The conduction band of ScV0.3P0.7O4 lies about 3.94 eV above its valence band. RbSc(SeO3)2 has a band gap of 4.9 eV.